Laboratory data

| compound | unit cell, measured |
|---|---|
| Y2Ni7 (R-3m, powder, rhombohedral Gd2Co7 type, hexagonal setting) | a = 4.95 Å, c = 36.23 Å |
| HoSF (P4/nmm, 293 K) | a = 3.76 Å, c = 6.82 Å |
| C5H7O4N3 (P-1, 173 K) | 9.9 Å³ per atom |
| SrFe2As2 (I4/mmm, powder, tetragonal ThCr2Si2-type (122)) | a = 3.93 Å, c = 12.39 Å |
| As2Os (Pnnm) | a = 5.41 Å, b = 6.19 Å, c = 3.01 Å, 16.8 Å³ per atom |
| Bi0.962Er0.038VO4 (I41/amd) | a = 7.28 Å, c = 6.44 Å |
| Ag0.782Pd0.218 (Fm-3m, 152 nm) | a = 4.05 Å |
| CuGa0.983Sn0.017S2 (I-42d, film) | a = 5.32 Å |
| PrH3CSO7 (P43, 296 K) | a = 6.99 Å, c = 11.74 Å, 11.0 Å³ per atom |
| C6H16O3N2Cl2 (P21, 100 K) | 9.9 Å³ per atom |
| CuSe2Cl (P21/c) | a = 7.68 Å, b = 4.62 Å |
| NdH22C4O10Cl3 (P-1, 293 K) | 9.6 Å³ per atom |